Task: give the experimental result for C (Fd-3m, at 589 nm).
Answer: refractive index 2.418